CrPS4 (C2)
Band gap: 2.0 eV

gadolinium orthochromite (GdCrO3)
Band gap: 3.21 eV